MgDy₂S₄ is a semiconductor. Its band gap is approximately 2.38 eV.

Ag₂SrGeS₄ has a band gap of around 1.73 eV.

Cu₂S (chalcocite) is known to have a band gap of around 1.2 eV.

Another example is SrCdGeS₄, with a band gap of about 2.6 eV.

How wide is the band gap in Cu₂GeS₃? It's around 1.59 eV.

It takes 2.35 eV to lift an electron across the band gap of LaFS0.51Se0.49.

The band gap in Gd₂SO₂ amounts to 4.6 eV.

Another example is HfS0.8Se1.2, with a band gap of approximately 1.54 eV.

Rb₂Sn₄S₉ is a semiconductor. Its band gap is approximately 2.56 eV.

NaInS0.5Se1.5 is a semiconductor. Its band gap is about 2.48 eV.